Measured properties

formula & method & optical gap [eV] \\
\hline
Cu1.78Ni0.22O (Pn-3m, film) & experiment & 2.5 \\
Cs2TiBr6 (Fm-3m, powder, vacancy-ordered double perovskite, cubic, optical absorption) & experiment & 1.81 \\
SnI4 (Pa-3, film, UV-vis absorption) & experiment & 2.6 \\
KSbP2S6 (P21, give or take 0.1, at room temperature, by diffuse reflectance, on a powder) & experiment & 2.9 \\
PrO2 (Fm-3m, from O 2p to Pr 4f states, at an unstated temperature, by diffuse reflectance) & experiment & 2.0 \\
Ti0.91Ta0.09O2 (I41/amd, film, transmittance and reflectance) & experiment & 3.56 \\
BiOF (P4/nmm, from a Tauc plot for an indirect gap, at an unstated temperature, by diffuse reflectance, on a powder) & experiment & 3.67 \\
Ba5Nb4O15 (P-3m1, at an unstated temperature, from the onset of diffuse reflectance, on a powder) & experiment & 3.91 \\
PdSe2 (Pbca, few layer, 3 layers, puckered pentagonal layered, optical absorption, 300 K) & experiment & 1.05 \\
RbPb2Cl2Br3 (I4/mcm, tetragonal layered, RbPb2Br5 type, optical absorption spectroscopy) & experiment & 3.62 \\
SnO2 (P42/mnm, film, transmittance) & experiment & 3.85 \\
CdO (Fm-3m, film, optical transmission) & experiment & 2.24 \\
BaYSi4N7 (P63mc, for creating an exciton, at an unstated temperature, by diffuse reflectance) & experiment & 4.9 \\
WSe2 (P63/mmc, monolayer, photoluminescence, 77 K) & experiment & 1.74 \\
InSe (R3m, few layer, 3 layers, gamma, layered, photoluminescence, 300 K) & experiment & 1.69 \\
CrSBr (Pmmn, for light polarised along b, the peak of an exciton, at 20 K, by reflectance spectroscopy, on thin flakes) & experiment & 1.37 \\